NaBa₄Ge₃S₁₀Cl ($E_g$ = 3.49 eV) is a wide-gap material.

NaBiMoWO₈ is a wide-gap material whose bandgap is approximately 3.24 eV.